$E_g$(SrBi2O6) = 1.93 eV. What is the energy gap of Zn0.9Ga0.1N0.1O0.9? It is around 2.82 eV. LiLu(MoO4)2 is a wide-gap material with an energy gap of approximately 3.58 eV. For silver chromium dioxide (AgCrO2), $E_g$ = 1.68 eV. Yttrium(III) oxide (Y2O3)'s energy gap is 5.6 eV. It takes about 3.9 eV to lift an electron across the energy gap of Ba2WO5. Barium chromate is a semiconductor. Its energy gap is 2.63 eV. Monostrontium ruthenate is a metallic conductor, and has no energy gap. Pu2TeO2 possesses an energy gap of 0.65 eV. Lanthanum manganite (LaMnO3) is a semiconductor with an energy gap of 1.1 eV.